Some typical values of the band-gap energy are 0.37 eV for CeZn3P3, 0 eV for CeNi2B2C, 0 eV for CeSi2 and 2.34 eV for Ce2SiS5.